Consider ScV0.4P0.6O4, which has a bandgap of 3.61 eV. MnP is metallic, so its bandgap is 0 eV. As0.41P0.59 possesses a bandgap of approximately 0.19 eV. LiFeP2O7 is a semiconductor with a bandgap of 2.58 eV.